Experimental results

- ZnO (Fm-3m): Band gap of ZnO in the rocksalt phase, made from wurtzite under pressure; the gap is indirect and nearly independent of pressure up to 20 GPa (the gap itself, ±0.15 eV, not a difference between phases): value (experimental) 2.45 eV
- SiPd2 (P-62m, film): Activation energy (2.1 ± 0.2 eV, positive barrier) for Si transport through epitaxial Pd2Si at 450-500 °C, which the author assigns to lattice diffusion by Si vacancies. It is the whole Arrhenius energy of vacancy-mediated diffusion, not the vacancy formation energy alone, and the two Si sites are not distinguished: value (experimental) 2.1 eV
- PbS (Fm-3m, nanostructure): Bowing parameter b (± 0.045 eV) of the optical gap of PbS1-xSex nanocrystals versus Se fraction x, with Eg = (1-x)Eg(PbS) + x Eg(PbSe) - b x(1-x), so negative b means a gap above the straight line; influenced by quantum confinement and dot size, not a bulk value: value (experimental) -0.19 eV
- TiO2 (I41/amd, powder): Band gap of brookite (Pbca) TiO2 from an indirect-transition Tauc plot, against 3.25 eV for anatase measured the same way, so no change from anatase; a direct-transition fit gives 3.44 eV for brookite and 3.50 eV for anatase: value (experimental) 3.25 eV
- GeS (Pnma, 293 K): Photon energy of the maximum of the sub-gap impurity photoconductivity band that appears in GeS on doping with 0.1 at.% Bi, at 293 K; it lies below the intrinsic band-to-band maximum at 1.65 eV: value (experimental) 1.34 eV
- ZnTe (F-43m): Optical depth of the Co2+/Co1+ acceptor level above the valence band top in ZnTe with up to 1 at.% Co, from the photoionisation threshold (approximate; includes part of the Franck-Condon shift): value (experimental) 1.4 eV
- CdTe (F-43m, cubic zincblende, 300 K): bowing of PL energy with x: value (experimental) 0.31 eV
- Cu3P (P63cm, film): Burstein-Moss-like blue shift (positive = higher energy) of the interband peak in the imaginary permittivity of semimetallic Cu3-xP as more copper vacancies lower the Fermi level: film grown at 530 degC (most vacancies) minus film grown at room temperature (fewest). The most conductive films have an estimated 1 to 1.5 vacancies per 24-atom cell; it is not the opening of a band gap: value (experimental) 0.32 eV
- LaAlO3 (R-3c, 10 K): Photon energy (approximate) that most strongly excites the 2.8 eV luminescence assigned to oxygen vacancies in LaAlO3; it lies below the absorption edge at about 5.6 eV: value (experimental) 5 eV
- AgCl (Fm-3m): Association (binding) enthalpy of a substitutional Mn2+ ion with a silver vacancy in dilute Mn-doped AgCl; positive means the pair is bound; uncertainty 0.01 eV: value (experimental) 0.25 eV
- C (Fd-3m): Activation energy for migration of the neutral carbon vacancy in diamond (barrier height, positive; uncertainty 0.3 eV), from annealing of irradiated crystals: value (experimental) 2.3 eV
- LaScO3 (Pnma, powder): Apparent activation energy of oxygen diffusion in LaScO3 whose oxygen vacancies (nominally 0.02 per formula unit, doubly ionised) are created by replacing 4% of La with Sr; a vacancy transport energy, not a formation energy: value (experimental) 1.3 eV